The band gap of BiOBr0.375I0.625 is about 1.76 eV.

Ca2Sb2O7 has a band gap of 4.02 eV.

For Ti0.9375V0.0625O2, the band gap is approximately 2.91 eV.

E_g(U3F12(H2O)) = 3.8 eV.

Cs2WO1.3Cl4.7 is a semiconductor whose band gap is about 1.35 eV.

Ti0.95Zr0.05O2 possesses a band gap of approximately 2.81 eV.